gadolinium niobate (GdNbO₄)
Bandgap: 4.93 eV

Co₂Nb
Bandgap: 0 eV

Hg₂Nb₂O₇
Bandgap: 1.8 eV

Ti₇₀Nb₃₀
Bandgap: 0 eV